Laboratory data

When CaMg(SiO3)2 (C2/c) is measured, the Eu2+ absorption energy is 3 eV.